In0.14Ga0.86Sb has a band gap of 0.55 eV.

Another example is GaAs0.5Sb0.5, with a band gap of approximately 0.81 eV.

ZnGeGaN3 is characterized by a band gap of 3.03 eV.

Ga2Se0.6Te2.4 has a 1.2 eV band gap.

Nb3Ga is a metallic conductor, and has no band gap.

E_g(Ga2.5As1.5Se1.5) = 1.6 eV.

How wide is the band gap in AgGaSiSe4? It's approximately 2.63 eV.

Ga0.938In0.062As0.059Sb0.941 has a band gap of approximately 0.64 eV.

With a band gap of around 1.8 eV, GaTe0.65Se0.35 is a semiconductor.

Li5GaSe4 has a band gap of around 3.2 eV.